Tb2Mo3Si4 is metallic, so its band gap is 0 eV.

What is the band gap of LaMo6Se8? It has none, as it is a metal.

Bi2MoO6 has a 2.7 eV band gap.

What is the band gap of Ni4Mo? It has none, as it is a metal.

Bi2Mo3O12 is a semiconductor. Its band gap is approximately 2.88 eV.

For ZnMoO4, the band gap is approximately 3.22 eV.

Mo6Te6I2 is a metallic conductor, and has no band gap.

NaBiMoWO8 is a wide-gap material with a band gap of 3.24 eV.

La2Mo3O12 exhibits a band gap of 3.6 eV.

Sr2CaMoO6's band gap is 2.7 eV.